The bandgap of YbNi2 is 0 eV, as it is metallic. What is the bandgap of La6Ni6P17? It has none, as it is a metal. LaNi12B6 has a bandgap of 0 eV. It is a metal. SrNiSn3 has no bandgap: it is a metal.